CsCdTbSe3's band gap is 2.67 eV.

The accepted value for the band gap of KTa0.5Nb0.5O3 is approximately 3.6 eV.

PtTa is a metal, with no band gap.

How wide is the band gap in LiNb0.75Ta0.25O3? It's approximately 4.1 eV.

Tantalum disilicide (TaSi2) is a metal, with no band gap.

PbTa2V2O11 is a semiconductor. Its band gap is 2.24 eV.